{"formula": "Au (Fm-3m): Approximate effective moment per Mn atom dissolved at a few percent in fcc gold, measured in the paramagnetic state. This is the Curie-Weiss moment g*sqrt(S(S+1)), which is larger than the saturation or ordered moment g*S", "source": "lab-measured", "value [muB per Mn atom]": 5.5}